Y₂GdSbO₇ has a 2.44 eV band gap. YRuB₂ is a metallic conductor, and has no band gap. YC₂ is a metallic conductor, and has no band gap. KY(WO₄)₂ has a band gap of about 4.3 eV. Y₂Cl₃ is known to have a band gap of around 1.14 eV. With a band gap of 7.2 eV, YOF is an insulator. The accepted value for the band gap of Y₃Al₅O₁₂ is approximately 6.5 eV. YCu₂ is a metal, with no band gap. What is the band gap of YS? It has none, as it is a metal. For Y₂SiO₅, Eg = 6.69 eV.